U2SnRh2
Band gap: 0 eV

UFe4P12
Band gap: 0.05 eV